Task: give the experimental result for LiAlO2 (P41212).
Answer: unit cell a = 5.169 Å, c = 6.268 Å

Task: give the experimental result for (NH4)2CuCl4 (Cmce).
Answer: unit cell a = 15.46 Å

Task: give the experimental result for C9H7BrCuN3O2 (P-1, 298 K).
Answer: unit cell 11.33 Å³ per atom

Q: What unit cell has been measured for ZrCo2 (Fd-3m, polycrystal)?
A: a = 6.96 Å.

Task: give the experimental result for NpH8C4Cl2O3 (C2/c, 100 K).
Answer: unit cell 12.58 Å³ per atom

Q: What unit cell has been measured for Ca2AlNbO6 (P21/c, powder)?
A: a = 5.374 Å, b = 5.414 Å.

Task: give the experimental result for KCaVO4 (Pnma, powder).
Answer: unit cell a = 7.263 Å, b = 5.726 Å, c = 9.685 Å

Q: What unit cell has been measured for CoBi2SO7 (Pbcm)?
A: a = 7.123 Å, b = 15.762 Å, c = 5.416 Å, 13.82 Å³ per atom.

Task: give the experimental result for Ti4Ir2O (Fd-3m, powder, eta-carbide type, 300 K).
Answer: unit cell a = 11.619 Å

Q: What unit cell has been measured for VO2 (C2/m, powder)?
A: a = 12.03 Å, b = 3.69 Å, c = 6.42 Å.

Task: give the experimental result for NaCuO (I4/mmm).
Answer: unit cell a = 8.87 Å, c = 4.67 Å

Q: What unit cell has been measured for Er2.03Ca2.97Ge4 (Pnma, orthorhombic Gd5Si4-type, Pnma setting, 200 K)?
A: a = 7.41 Å, b = 15.121 Å, c = 7.889 Å.